composition & method & value [%] \\
\hline
Sn (I41/amd): Volume change when β-Sn transforms to diamond-structure α-Sn on cooling below 13.5 °C at ambient pressure, relative to β-Sn (positive = expansion) & experiment & 27 \\